The forbidden gap in NaIn0.9Fe0.1O2 amounts to 2.8 eV. C7H8N2O2 and Li4WO5 have forbidden gaps of 2.49 and 4.0 eV, respectively. With a forbidden gap of around 3.15 eV, Sr2GeGa2S6O is a wide-gap material.